Table 2. Band-gap energy of some solids
Material	Eg (eV)
SrAlSiH	0.63
Sr2SiS4	4.35
strontium chromate (SrCrO4)	2.44
strontium hexaboride	1.0
Cu2SrSiS4	3.04
strontium magnesium molybdate	2.7